When CaMn2As2 (P-3m1) is measured, the unit cell is a = 4.239 Å, c = 7.027 Å.

When AgBH6C6N4F4 (Pc, 298 K) is measured, the unit cell is 11.36 Å³ per atom.

When RbBeF3 (P212121) is measured, the unit cell is a = 4.64 Å.

Researchers measured AgGaSe2 (Pna21, nanostructure) and found that its unit cell is a = 6.824 Å, b = 8.346 Å, c = 6.669 Å.

Researchers measured Sc2P3H3O9 (P63/m, 293 K) and found that its unit cell is a = 8.306 Å, c = 7.697 Å, 13.52 Å³ per atom.

Researchers measured LaAsO4 (I41/a) and found that its unit cell is c = 11.861 Å.

When BiPO4 (P21/m) is measured, the unit cell is 13.44 Å³ per atom.

When CdH16C6Br4N2 (Pnma, 293 K) is measured, the unit cell is a = 13.787 Å, b = 14.784 Å, c = 6.99 Å, 12.28 Å³ per atom.

When CaTiSiO5 (P21/c) is measured, the unit cell is 11.54 Å³ per atom.

When H7C5SN3O (P-1, 293 K) is measured, the unit cell is 10.35 Å³ per atom.

When CaAs4Rh6 (P-6m2) is measured, the unit cell is a = 7.201 Å, c = 3.755 Å, 15.33 Å³ per atom.

Researchers measured Ti3O5 (C2/m) and found that its unit cell is 10.93 Å³ per atom.

When Zr0.88NiBi (F-43m) is measured, the unit cell is a = 6.19 Å.

Researchers measured NdMgGa (P-62m) and found that its unit cell is a = 7.444 Å, c = 4.51 Å, 24.05 Å³ per atom.

When LaNi5 (P6/mmm) is measured, the unit cell is a = 5.018 Å.

When C8H5ClN4 (P-1, 187 K) is measured, the unit cell is a = 3.755 Å, b = 10.098 Å, c = 11.314 Å.

When Lu0.99Sc0.99Tm0.02O3 (Ia-3) is measured, the unit cell is a = 10.105 Å.

Researchers measured RbNiCl3 (P63/mmc) and found that its unit cell is a = 6.955 Å, c = 5.906 Å, 24.74 Å³ per atom.

When Ce5Rh4 (Pnma) is measured, the unit cell is a = 7.434 Å, b = 14.86 Å, c = 7.604 Å, 23.33 Å³ per atom.

Researchers measured Cr2CuSe4 (Fd-3m, 293 K) and found that its unit cell is a = 10.337 Å, 19.72 Å³ per atom.

When Cr23C6 (Fm-3m) is measured, the unit cell is a = 10.65 Å, 10.41 Å³ per atom.

When Cu3Sb0.96Al0.04Se4 (I-42m, 97.6% dense) is measured, the unit cell is a = 5.652 Å, c = 11.249 Å.

Researchers measured Hf11Ga10 (I4/mmm, polycrystal) and found that its unit cell is a = 10.289 Å, c = 14.713 Å.

Researchers measured Ag2PO3F (C2/c, 293 K) and found that its unit cell is 13.63 Å³ per atom.

When Re2Rh (P63/mmc) is measured, the unit cell is a = 2.746 Å, c = 4.387 Å.

Researchers measured HgAgF4 (I4/mcm, powder) and found that its unit cell is c = 10.92 Å.

Researchers measured Mn3Cu0.5Zn0.5N0.95 (Pm-3m, 10 K) and found that its unit cell is a = 3.9 Å.

When Na4Si23 (Pm-3n) is measured, the unit cell is a = 10.196 Å, 19.63 Å³ per atom.

When TmCd2 (P-3m1) is measured, the unit cell is a = 4.88 Å, c = 3.413 Å, 23.46 Å³ per atom.

Researchers measured C9H8O4 (P-1, 150 K) and found that its unit cell is 10.05 Å³ per atom.

When Cs2NaCoF6 (R-3m, powder) is measured, the unit cell is a = 6.23 Å, c = 30.32 Å.

When Ag3B6IO10 (Pnma, 293 K) is measured, the unit cell is a = 12.757 Å, b = 9.705 Å, c = 8.43 Å, 13.04 Å³ per atom.